Tl4Sn5S12
Band gap: 1.51 eV

Li2MnSn3S8
Band gap: 1.28 eV

Ti6Sn5
Band gap: 0 eV

SnS1.7Se0.3
Band gap: 1.87 eV

Cs2ZnSn3Se8
Band gap: 2.12 eV

AlSnBO4
Band gap: 3.73 eV

IrSn2
Band gap: 0 eV

Nb2Sn2O7
Band gap: 2.3 eV

Ca2Sn
Band gap: 0.9 eV

Cs2Sn0.25Ti0.75Br6
Band gap: 1.81 eV